The band gap is 0 eV for LaNiO₃, 0 eV for La₃Ni₄Si₄, 1.6 eV for LaTmS₃ and 1.5 eV for LaZnPO.